compound & method & unit cell \\
\hline
H8C6BrNO (P21/c, 295 K) & experiment & 10.9 Å³ per atom \\
Zr2Ni0.5Fe0.5 (I4/mcm) & experiment & a = 6.45 Å, c = 5.43 Å \\
KZnSb (P63/mmc) & experiment & a = 4.54 Å, c = 10.5 Å, 31.2 Å³ per atom \\
Cu0.272Ag0.728I (F-43m) & experiment & a = 6.38 Å \\
LiGeSe2 (P-1, 296 K) & experiment & a = 6.77 Å, b = 8.68 Å, c = 10.63 Å \\
Ni2MnGe (Fm-3m, L2_1 Heusler, cubic, 300 K) & experiment & a = 5.82 Å \\
C5H4O (P21, 200 K) & experiment & 9.7 Å³ per atom \\
Ga4Hg11(PCl4)4 (C2/m, 293 K) & experiment & a = 12.76 Å, b = 7.35 Å, c = 22.04 Å \\
RbHoS2 (R-3m) & experiment & a = 4.04 Å, c = 22.84 Å \\
In2O3 (Ia-3, cubic bixbyite) & experiment & a = 10.12 Å \\
GdAl9Ni3 (R32) & experiment & a = 7.3 Å, c = 27.48 Å, 16.3 Å³ per atom \\
K3IO (Pm-3m) & experiment & a = 5.28 Å, 29.5 Å³ per atom \\
Ce0.91Fe4Sb11.97 (Im-3) & experiment & a = 9.14 Å \\
Ge1.00Ti0.01Te (R3m, 300 K) & experiment & a = 4.16 Å, c = 10.67 Å \\
Th(SiPt)2 (P4/nmm) & experiment & a = 4.26 Å, c = 9.78 Å \\
Sr2YReO6 (P21/c, powder, 4 K) & experiment & a = 5.78 Å, b = 5.82 Å \\
C5H14ClN3 (P21/c, 120 K) & experiment & b = 13.11 Å \\
Ba5Sb4 (Cmce) & experiment & a = 17.75 Å, b = 9.02 Å, c = 9.06 Å \\
SmIO (P4/nmm) & experiment & a = 4.01 Å, c = 9.19 Å \\
LiIn (Fd-3m) & experiment & a = 6.79 Å, 19.5 Å³ per atom \\
LaAu4Cd2 (I4/mmm, powder) & experiment & c = 5.5 Å \\
DyNiSn (Pnma) & experiment & a = 7.12 Å, b = 4.46 Å, c = 7.66 Å, 20.3 Å³ per atom \\
C42H60N2S2 (P-1, 160 K) & experiment & a = 5.66 Å, b = 11.9 Å, c = 28.47 Å \\
Co3Sn1.2In0.8S2 (R-3m) & experiment & a = 5.33 Å, c = 13.42 Å \\
CaV2CoO7 (P21/c) & experiment & 12.3 Å³ per atom \\
Fe4O5 (Cmcm, powder) & experiment & a = 2.89 Å, b = 9.81 Å, c = 12.58 Å \\
LiVCuO4 (Imma, 1.6 K) & experiment & a = 5.65 Å, b = 5.79 Å, c = 8.69 Å \\
UCo2Ge2 (I4/mmm) & experiment & a = 4.01 Å, c = 9.84 Å, 15.8 Å³ per atom \\
NiCoFeCr (Fm-3m) & experiment & a = 3.57 Å \\
K2MoH6C4O11 (P21, 296 K) & experiment & 12.2 Å³ per atom \\
YFeO3 (Pnma, powder) & experiment & a = 5.59 Å, b = 7.6 Å, c = 5.28 Å \\
Cr0.48Mn0.48Fe0.48Co0.48Ni0.48Ga0.6O4 (Fd-3m, cubic spinel) & experiment & a = 8.34 Å \\